The band gap of Hg3Te2I2 (1.93 eV) is narrower than that of Hg3AsSe4Br (2.1 eV). Li2HgSnSe4 is a semiconductor whose band gap is approximately 1.93 eV. The accepted value for the band gap of Cs2HgGe3S8 is 3.27 eV. Mercuric sulfide is characterized by a band gap of about 2.0 eV. The valence and conduction bands of corrosive sublimate are separated by 4.4 eV. For Hg4K, the band gap is zero. Cu2HgSnS4 is known to have a band gap of about 0.9 eV. Cd0.2945Hg0.7055Te and KHgSbSe3 have band gaps of 0.22 and 1.85 eV, respectively.